Reported measurements

As measured, CuInSe2 (I-42d, from a fit to gaps between 11 and 300 K, by optical absorption, on a single crystal) is found to have a temperature slope of the gap of -0.11 meV/K.